Table 2. Band gap of some solids
Material	E_g (eV)
UCo2	0
AlNiU	0